IrTe2 has a band gap of 0 eV. It is a metal. Ge(BiTe2)2 is known to have a band gap of around 0.2 eV. CuGaSe0.75Te1.25 is a semiconductor. Its band gap is 1.44 eV. The band gap of CuTe2Cl is 1.2 eV. The band gap of MoTe2 is about 1.0 eV. What is the band gap of CaTe? It is around 4.1 eV. YCuTe2 possesses a band gap of around 0.6 eV. Rh3Te4 is metallic, so its band gap is 0 eV. For Tl2Te3, $E_g$ = 0.7 eV. The band gap of CdSe0.4Te0.6 is 1.4 eV.